Going from GeS0.79Se0.21 to AgGaGeS4, the band gap rises from 1.49 eV to 2.8 eV. What is the band gap of Cu2Sn3S7? It is approximately 0.93 eV. CsYbZnS3 possesses a band gap of about 2.61 eV.